Ba₃In₂Ag₂Se₂O₅
Band-gap energy: 1.44 eV

BaAlBO₃F₂
Band-gap energy: 7.52 eV

potassium trivanadate (KV₃O₈)
Band-gap energy: 1.91 eV

LaOMnAs
Band-gap energy: 1.07 eV

LaFePO
Band-gap energy: 0 eV

Ba₃LaNb₃O₁₂
Band-gap energy: 4.07 eV

Sr₂ZnCu₂(SO)₂
Band-gap energy: 2.7 eV

silver orthomolybdate
Band-gap energy: 3.38 eV

bismuth(III) oxychloride (BiOCl)
Band-gap energy: 3.22 eV

Mg(SbO₃)₂
Band-gap energy: 4.05 eV